Measured properties

[measured] SnO (P4/nmm, film): Ionisation energy of the acceptor formed by Ga on a Sn site in SnO (level above the valence band top, positive into the gap), 52 +/- 3 meV, from variable-temperature Hall measurements on polycrystalline films. The doping level that the study quotes is 1.2% Ga: value = 52 meV
[measured] NiS2 (Pa-3, 295 K): Activation energy of the resistivity near room temperature in NiS1.53Se0.47, down from 80 meV in pure NiS2 (consistent with a hopping energy; not a band gap): value = 50 meV